Consider K₂Hg₆S₇, which has a band gap of 1.51 eV.

It takes 0.16 eV to lift an electron across the band gap of BaFe₂S₃.

Eg(KEuSiS₄) = 1.72 eV.

Another example is Cu₂HgGeS₄, with a band gap of about 1.6 eV.

The valence and conduction bands of Cu₂FeSnS₄ are separated by 1.5 eV.

AgBi₃S₅ is a semiconductor with a band gap of 0.6 eV.

Take the band gap of RbSnAsS₅ to be 2.07 eV.

CsInSn₂S₆ is a semiconductor whose band gap is approximately 2.47 eV.

Cu₃LuS₃ has a band gap of 1.5 eV.

Tl₃TaS₄ exhibits a band gap of about 2.6 eV.